Experimental results

In the laboratory, RbMoOPO4Cl (P4/nmm, at 1.5 K, by neutron diffraction, on a powder, for Mo) shows an ordered moment of 0.53 μB.
In the laboratory, FeNi (Fm-3m, for Fe) shows an ordered moment of 2.6 μB.
According to lab measurements, MnGe (P213, powder, B20, for Mn) has an ordered moment of 1.81 μB.
According to lab measurements, HoMn2 (P63/mmc, powder, for Ho) has an ordered moment of 9.4 μB.
In the laboratory, Li2Co(SO4)2 (P21/c, powder, for Co, 1.85 K) shows an ordered moment of 3.33 μB.
According to lab measurements, GdNi (Cmcm, roughly, spin and orbital parts together, opposite to the Gd moments, at 25 K, by x-ray magnetic circular dichroism, on a polycrystal, for Ni) has an ordered moment of 0.12 μB.
In the laboratory, EuFe2As2 (Fmmm, 122-type, low-temperature spin-density-wave state, for Eu, 2 K) shows an ordered moment of 7 μB.
In the laboratory, NdRhIn5 (P4/mmm, for Nd) shows an ordered moment of 2.5 μB.
In the laboratory, TmS (Fm-3m, powder, for Tm, 1.7 K) shows an ordered moment of 4 μB.
According to lab measurements, Fe3Pb4ClO8 (P4/mmm, at 10 K, by neutron diffraction, on a powder, for Fe) has an ordered moment of 3.94 μB.
In the laboratory, CeP (Fm-3m, for Ce) shows an ordered moment of 0.8 μB.
In the laboratory, Li2MnO3 (C2/m, roughly, at 10 K, by neutron diffraction, on a single crystal, for Mn) shows an ordered moment of 2.29 μB.
In the laboratory, MnS (Fm-3m, at 4.2 K, by neutron diffraction, for Mn) shows an ordered moment of 4.54 μB.
In the laboratory, Tb5Ni2In4 (Pbam, powder, for Tb, 2 K) shows an ordered moment of 8.5 μB.
According to lab measurements, TbGa5Co (P4/mmm, at 1.5 K, by neutron diffraction, on a powder, for Tb) has an ordered moment of 8.92 μB.
In the laboratory, Sr2Cr3As2O2 (I4/mmm, powder, for Cr) shows an ordered moment of 2.68 μB.
In the laboratory, Ca3Mn1.95Ru0.05O7 (Cmc21, for Mn, 10 K) shows an ordered moment of 2.38 μB.
According to lab measurements, HoFe6Ga6 (I4/mmm, for Ho, 6 K) has an ordered moment of 9.28 μB.
According to lab measurements, Mn7O12Pb (R-3, the largest of three sites' main Fourier components, at 1.5 K, by neutron diffraction, on a powder, for Mn) has an ordered moment of 3.64 μB.
In the laboratory, Li2CoCl4 (Cmmm, in a crystal that orders only below 7 K, at 3.5 K, by neutron diffraction, on a powder, for Co) shows an ordered moment of 2.19 μB.
According to lab measurements, Sr3NiIrO6 (R-3c, powder, rhombohedral chain structure (K4CdCl6-type), for Ni, 2 K) has an ordered moment of 1.5 μB.
According to lab measurements, LiCoF4 (P21/c, at 2 K, by neutron diffraction, on a powder, for Co) has an ordered moment of 3.62 μB.
According to lab measurements, LiCrO2 (R-3m, for Cr) has an ordered moment of 2.68 μB.
According to lab measurements, ScMn6Sn6 (P6/mmm, powder, for Mn, 2 K) has an ordered moment of 2.15 μB.
In the laboratory, Ba(MnGe)2 (I4/mmm, for Mn, 2 K) shows an ordered moment of 3.6 μB.
According to lab measurements, YbMnO3 (P63cm, hexagonal manganite, for Mn, 13 K) has an ordered moment of 3.41 μB.
In the laboratory, Yb2Pt2Pb (P42/mnm, powder, tetragonal U2Pt2Sn-type, for Yb, 0.5 K) shows an ordered moment of 3.8 μB.
In the laboratory, NdTiGe (P4/nmm, at 2 K, by neutron diffraction, on a powder, for Nd) shows an ordered moment of 2.48 μB.
In the laboratory, Mn2Sb (P4/nmm, for Mn) shows an ordered moment of 3.87 μB.
According to lab measurements, CeAlSi (I41md, for Ce, 1.4 K) has an ordered moment of 1.2 μB.
In the laboratory, Nd1.8La0.2Zr2O7 (Fd-3m, pyrochlore, for Nd) shows an ordered moment of 1.27 μB.
According to lab measurements, NdCoAsO (P4/nmm, powder, tetragonal ZrCuSiAs-type (1111), for Co, 15 K) has an ordered moment of 0.3 μB.